Some typical values of the band gap are 1.17 eV for Ba0.42Sr0.58Si2, 10.4 eV for lithium strontium aluminum fluoride, 3.2 eV for strontium titanate (SrTiO₃) and 0.62 eV for distrontium iridium tetroxide.